Values from experiment

LiInSe2 (Pna21, powder) | measured | unit cell c = 6.8 Å
Gd4CdIr (F-43m, powder) | measured | unit cell a = 13.64 Å
Ca2Nb2O7 (Fd-3m) | measured | unit cell a = 10.34 Å, 12.6 Å³ per atom
NaSO4 (P-1, 150 K) | measured | unit cell a = 4.78 Å, b = 5.58 Å, c = 6.09 Å
BePd (Pm-3m) | measured | unit cell a = 2.81 Å, 11.1 Å³ per atom
NaAuI4O12 (P21/c, 293 K) | measured | unit cell 15.1 Å³ per atom
Li6.67Sn2 (Cmmm, 200 K) | measured | unit cell a = 9.79 Å, b = 13.84 Å, c = 4.73 Å
Yb5Ag3 (I4/mcm) | measured | unit cell a = 7.94 Å, c = 14.88 Å, 29.3 Å³ per atom
Fe7P6O24 (P-1) | measured | unit cell 11.4 Å³ per atom
CsOs2O6 (Fd-3m, powder, beta-pyrochlore, cubic, 300 K) | measured | unit cell a = 10.15 Å
KCr5S8 (C2/m) | measured | unit cell a = 17.8 Å, b = 3.45 Å, c = 8.6 Å
FeC4Br2O4 (C2, 120 K) | measured | unit cell 18.8 Å³ per atom